LiAsSe2 is a semiconductor. Its band gap is approximately 1.06 eV. Li2CdGeSe4 is known to have a band gap of around 2.5 eV. Li3N is a semiconductor. Its band gap is 2.2 eV. Li2HgSnSe4 has a 1.93 eV band gap. With a band gap of 4.11 eV, LiGaSiS4 is a wide-gap material. Li3CuO3 is characterized by a band gap of 0.88 eV.